NpOs2 is a metallic conductor, and has no forbidden gap.

NiTa3S6 is metallic, so its forbidden gap is 0 eV.

Ni21Zr8 is a metallic conductor, and has no forbidden gap.

The forbidden gap of trinickel silicide (Ni3Si) is 0 eV, as it is metallic.

The forbidden gap of hafnium nickel stannide (HfNiSn) is 0.49 eV.

For HoNiSb, the forbidden gap is 0.15 eV.